Cu₂PHO₅ is a wide-gap material. Its energy gap is 3.2 eV. For CuGe₂Hf, the energy gap is zero. For CuTa₂O₆, the energy gap is about 2.4 eV. The valence and conduction bands of Cu₂HgSnSe₄ are separated by around 0.17 eV. Consider CuGa₃Se₅, which has an energy gap of around 1.82 eV. CuIn₅S₈ has an energy gap of approximately 1.3 eV. CsHfCuSe₃ exhibits an energy gap of around 1.2 eV. For Rb₂Gd₄Cu₄S₉, $E_g$ = 1.94 eV. The energy gap in CsCu₂Br₃ amounts to about 3.89 eV. CuBS₂ has a 3.61 eV energy gap.